Cu2.95SbSe4 exhibits a band gap of about 0.29 eV.

For CuGa3S5, the band gap is 2.4 eV.

For Cu0.59Ga0.575Ge0.42S2, the band gap is around 2.41 eV.

The band gap of CuAl is 0 eV, as it is metallic.